Table 5. Band gap of some solids
Material	E_g (eV)
BaFe1.79Se3	0.3
FePSe3	1.3
FeNb4Se8	0
iron arsenide sulfide (FeAsS)	0.78